Ba3Sc2Cu2Se2O5 is a wide-gap material. Its band gap is around 3.09 eV. LaTiO3 ($E_g$ = 0.2 eV) is a narrow-gap material. LaGaS2O has a 3.0 eV band gap. What is the band gap of Nb2O5? It is 3.4 eV.